| Compound | Band gap (eV) |
|---|---|
| Ga₅V₂ | 0 |
| scandium orthovanadate (ScVO₄) | 3.49 |
| MoVC | 0 |
| vanadium tetrasulphide (VS₄) | 1.0 |
| V₃B₂ | 0 |
| ZrV₂ | 0 |
| V₃Ge₂ | 0 |
| potassium metavanadate (KVO₃) | 3.1 |
| calcium orthovanadate (Ca₃V₂O₈) | 3.55 |
| CaV₂O₄ | 0.07 |